| Crystal | Bandgap (eV) |
|---|---|
| CuSbPbS1.5Se1.5 | 1.06 |
| CsHfCuS3 | 1.7 |
| Cu6Si6O24H12 | 3.8 |
| CsCuZrS3 | 1.42 |